The gap of ytterbium nickel borocarbide (YbNi2B2C) is 0 eV, as it is metallic.

Molybdenum nickel boride (Mo2NiB2) is a metal (E_g = 0 eV).

Pd3B is a metallic conductor, and has no gap.

NaB3P2S10 is a wide-gap material with a gap of 3.42 eV.

What is the gap of Mn3B4? It has none, as it is a metal.

Diboron trisulfide is a wide-gap material with a gap of around 3.7 eV.

Cr3B4 has a gap of 0 eV. It is a metal.

For B2Ir3Th, the gap is zero.

Dysprosium nickel borocarbide is a metallic conductor, and has no gap.

NbRuB is metallic, so its gap is 0 eV.